La2PbSe4 ($E_g$ = 1.26 eV) is a semiconductor. SnS1.7Se0.3 possesses a gap of 1.87 eV. YVSe2O8's gap is about 2.7 eV. Another example is ZnSe0.5Te0.5, with a gap of approximately 2.3 eV. For Mo6Se8, the gap is zero. Take the gap of CdIn2Se2S2 to be around 1.95 eV. The gap in calcium selenide (CaSe) amounts to 3.85 eV. AgGaGe2Se6 is a semiconductor with a gap of about 2.15 eV. The gap of CsInSe2 is approximately 2.81 eV. Dialuminum triselenide ($E_g$ = 3.1 eV) is a wide-gap material.